SiSbTe3 exhibits a forbidden gap of about 0.6 eV.

Consider RbSb, which has a forbidden gap of 0.88 eV.

With a forbidden gap of around 1.1 eV, Ca6Sb0.94Bi1.06N2 is a semiconductor.

Dicopper antimonide is a metal (Eg = 0 eV).

For silver orthothioantimonite, the forbidden gap is around 1.8 eV.

Another example is Ga0.917In0.083As0.079Sb0.921, with a forbidden gap of 0.62 eV.

How wide is the forbidden gap in antimony(III) iodide? It's approximately 2.3 eV.

LaRhSb has no forbidden gap: it is a metal.

Antimony telluride iodide (SbTeI) has a 1.28 eV forbidden gap.

Take the forbidden gap of Mg3Sb1.1Bi0.9 to be 0.24 eV.